When ErBi (Fm-3m, fitted above 100 K, from a Curie–Weiss fit, on a single crystal) is measured, the effective paramagnetic moment is 9.4 μB.
Researchers measured YbRu2Ge2 (I4/mmm, in the basal plane, fitted from 20 to 300 K, by magnetic susceptibility, on a single crystal) and found that its effective paramagnetic moment is 4.5 μB.
When Gd2Be2GeO7 (P-421m, fitted from 20 to 300 K, by magnetic susceptibility, on a powder) is measured, the effective paramagnetic moment is 7.9 μB.
When EuZn2As2 (P-3m1, in the basal plane, fitted from 110 to 300 K, from the magnetic susceptibility, on a single crystal) is measured, the effective paramagnetic moment is 7.9 μB.
Researchers measured EuGePt (P213, from the magnetic susceptibility) and found that its effective paramagnetic moment is 7.8 μB.
Researchers measured PrRhC2 (Amm2, give or take 0.2, fitted above 50 K, from a Curie–Weiss fit, on a polycrystal) and found that its effective paramagnetic moment is 3.7 μB.
Researchers measured Ho3NiGe2 (Pnma, fitted from 60 to 300 K, from the paramagnetic susceptibility, on a polycrystal) and found that its effective paramagnetic moment is 11 μB.
Researchers measured CeSi (Pnma, fitted above 50 K, from the magnetic susceptibility, on a polycrystal) and found that its effective paramagnetic moment is 2.4 μB.
Researchers measured GdIn3 (Pm-3m, by a Curie–Weiss fit to susceptibility, on a single crystal) and found that its effective paramagnetic moment is 8 μB.
When Gd2CoGa8 (P4/mmm, along c, from the magnetic susceptibility, on a single crystal) is measured, the effective paramagnetic moment is 7.9 μB.
When CeCuGa3 (I4mm, fitted with a constant term, fitted from 100 to 300 K, from the magnetic susceptibility, on a polycrystal) is measured, the effective paramagnetic moment is 2.4 μB.
Researchers measured YbCoC2 (Amm2, fitted from 28 to 300 K, from a modified Curie–Weiss fit, on a polycrystal) and found that its effective paramagnetic moment is 4.3 μB.